Reported measurements

As measured, SrTiO3 (I4/mcm) is found to have a unit cell of a = 5.511 Å, c = 7.796 Å, 11.84 Å³ per atom.